Ba8Al2IrO14 has a bandgap of 0.7 eV.

Take the bandgap of Al2S3 to be about 4.1 eV.

Cr2AlC is metallic, so its bandgap is 0 eV.

AlNiU has no bandgap: it is a metal.